Reported measurements

Q: What band gap has been measured for InP (F-43m, film, zincblende, photoluminescence, 300 K)?
A: 1.34 eV.

Task: give the experimental result for Cd2GaAgS4 (Pmn21, 300 K).
Answer: band gap 2.15 eV

Task: give the experimental result for LaFS0.25Se0.75 (P4/nmm, diffuse reflectance).
Answer: band gap 2.28 eV

Q: What band gap has been measured for Ge2Sb2Te5 (Fm-3m, film, face-centred cubic, optical measurement)?
A: 0.5 eV.